The conduction band of Li2PbSiS4 lies approximately 2.51 eV above its valence band. The valence and conduction bands of SiSn2S4 are separated by 2.0 eV. With a band gap of about 3.6 eV, Mg0.457Mn0.543SiN2 is a wide-gap material. Mg2Ge0.2Si0.8's band gap is about 0.79 eV. For W5Si3, the band gap is zero. What is the band gap of SiP? It is approximately 1.71 eV.